Table 6. Band gap of some solids
Material	Eg (eV)
Ag₂Nb₄O₁₁	3.1
silver oxide (Ag₂O)	1.2